Tin monoselenide is characterized by a gap of around 0.9 eV. For CeIrSn, the gap is zero.